ZrSi₂ has no forbidden gap: it is a metal. With a forbidden gap of approximately 1.83 eV, Ag₂BaSiSe₄ is a semiconductor. Si₂Sb₂Te₅ exhibits a forbidden gap of about 0.62 eV. What is the forbidden gap of YAl₂Si₂? It has none, as it is a metal. The conduction band of Si₆O₃H₆ lies approximately 2.6 eV above its valence band. LaRhSi is a metal (E_g = 0 eV). Sr₂SiS₄ is a wide-gap material whose forbidden gap is around 4.35 eV. With a forbidden gap of 1.7 eV, ZnSiAs₂ is a semiconductor. For W₅SiB₂, the forbidden gap is zero. SiAs possesses a forbidden gap of around 1.45 eV.